Laboratory data

## H12C4N2O9 (Pnma)
Experimental results
unit cell: a = 11.228 Å, b = 12.329 Å, c = 6.898 Å, 8.84 Å³ per atom

## TlIn5Se7 (P21/m)
Experimental results
unit cell: 25.80 Å³ per atom

## SiCl2 (C2/c, 293 K)
Experimental results
unit cell: 30.35 Å³ per atom

## H6C5BrN3 (P-1, 293 K)
Experimental results
unit cell: 11.47 Å³ per atom

## V2Pb4Se6O21 (Fdd2, 296 K)
Experimental results
unit cell: a = 12.215 Å, b = 25.029 Å, c = 13.015 Å, 15.07 Å³ per atom

## S (R-3)
Experimental results
unit cell: a = 10.818 Å, c = 4.28 Å, 24.10 Å³ per atom

## Ba5TaNb3O15 (P-3m1)
Experimental results
unit cell: a = 5.78 Å, c = 11.77 Å

## Ba2NiMoO6 (Fm-3m)
Experimental results
unit cell: a = 8.049 Å, 13.03 Å³ per atom

## SnH6CI3N3 (P63/m, 293 K)
Experimental results
unit cell: a = 9.331 Å, c = 21.546 Å, 19.34 Å³ per atom

## AlAsO4 (P3121)
Experimental results
unit cell: a = 5.03 Å, c = 11.22 Å, 13.66 Å³ per atom

## BaCo1.78Ir0.22As2 (I4/mmm, 295 K)
Experimental results
unit cell: a = 3.963 Å, c = 12.675 Å

## Ba2Na3B6O12F (P63/m, 296 K)
Experimental results
unit cell: a = 7.349 Å, c = 12.642 Å, 12.32 Å³ per atom

## FeH4C4O6 (R-3, 298 K)
Experimental results
unit cell: a = 11.44 Å, c = 14.504 Å, 12.18 Å³ per atom

## Cr2FeS4 (Fd-3m)
Experimental results
unit cell: a = 9.998 Å, 17.85 Å³ per atom

## Fe3Ge (P63/mmc)
Experimental results
unit cell: a = 5.169 Å, c = 4.222 Å, 12.21 Å³ per atom

## Ir2Pt (Fm-3m)
Experimental results
unit cell: a = 3.87 Å

## SiO2 (P42/mnm)
Experimental results
unit cell: a = 4.184 Å, c = 2.668 Å, 7.79 Å³ per atom

## Nb2FeO6 (Pbcn)
Experimental results
unit cell: a = 14.238 Å, b = 5.73 Å, c = 5.082 Å, 11.52 Å³ per atom

## La3Zn4Pt4 (Immm)
Experimental results
unit cell: a = 4.157 Å

## SnS (Pnma, powder, 295 K)
Experimental results
unit cell: a = 11.188 Å, b = 3.977 Å, c = 4.318 Å

## Sr2Cu6P5 (I4/mmm, 293 K)
Experimental results
unit cell: a = 4.116 Å, c = 24.649 Å, 16.06 Å³ per atom

## AlMo4S8 (R3m)
Experimental results
unit cell: a = 6.889 Å, c = 16.731 Å, 17.63 Å³ per atom

## Tm5Ni2In4 (Pbam, polycrystal, 295 K)
Experimental results
unit cell: b = 17.654 Å

## C6BrNF4 (P21/c, 100 K)
Experimental results
unit cell: 13.56 Å³ per atom